The accepted value for the band gap of thallium lead iodide (TlPbI3) is 2.3 eV.

NaAu(IO3)4 is a semiconductor. Its band gap is 2.6 eV.

Consider Tl4PbI6, which has a band gap of 2.35 eV.

Cs2TeBr4I2 is a semiconductor whose band gap is 1.73 eV.

The band gap of Tl2TeI6 (1.47 eV) is narrower than that of mercuric bromoiodide (HgIBr) (2.7 eV).